The band gap is 0 eV for elemental gadolinium (Gd), 3.7 eV for CsGdZnS₃, 1.7 eV for Gd₂SnSe₅ and 5.3 eV for gadolinium oxide (Gd₂O₃).